Table 6. Band gap of some solids
Material	E_g (eV)
Bi₃Rh	0
LaOBiS₂	1.0